Reported measurements

composition	electron mass (lab-measured) [m_e]
C (Fd-3m, longitudinal)	1.4
GeAs (C2/m, heavy holes, 120 K)	0.55
Si (Fd-3m, longitudinal)	0.92
Bi2Se3 (R-3m, rhombohedral, in the basal plane)	0.123
Bi2O2Se (I4/mmm, body-centred tetragonal, in the basal plane, 10 K)	0.14
Zn0.88Cd0.12Se (F-43m, 10.5 nm, 4.2 K)	0.145
Mg2Si (Fm-3m)	0.46
KTaO3 (Pm-3m, light holes)	0.55